DyNiSb has a 0.13 eV band gap. DyMo₆Se₈ is metallic, so its band gap is 0 eV. Dysprosium sesquioxide (Dy₂O₃) exhibits a band gap of 5.0 eV. The band gap of Dy₂Mo₂O₇ (0.17 eV) is narrower than that of DyMn₂O₅ (1.78 eV). Dysprosium chromite (DyCrO₃) possesses a band gap of 3.28 eV.